compound	magnetic order (measured)
Mn2SnS4 (Cmmm, with weak ferromagnetism below 53 K, by magnetic measurements)	antiferromagnetic
Nd2Ir2O7 (Fd-3m, cubic pyrochlore, 2 K)	antiferromagnetic
YbMnO3 (Pnma, of the Mn moments, in an E-type pattern, at low temperature, for Mn)	antiferromagnetic
AuPrSn (P63mc, with k = (1/2, 0, 0), at 1.6 K, by neutron diffraction and magnetometry)	antiferromagnetic